Table 4. Band gap of some solids
Material	E_g (eV)
La3Pd4Ge4	0
La4Ti3O12	3.9
LaFS0.81Se0.19	2.53
LaPtSi	0
LiLa3SnS7	2.4
AgLaSiS4 (P21/c)	3.33
lanthanum molybdenum sulfide	0
lanthanum vanadium trioxide (LaVO3)	1.1
La5Ti2AgS5O7	2.2
lanthanum chloride (LaCl3)	7.0